Er₂S₃ has a 2.58 eV energy gap.

It takes 1.6 eV to lift an electron across the energy gap of LaErS₃.

With an energy gap of 2.38 eV, MgEr₂S₄ is a semiconductor.

ErIr₄B₄ is a metallic conductor, and has no energy gap.

Eg(ErCrO₃) = 3.28 eV.

Eg(CeErS₃) = 1.3 eV.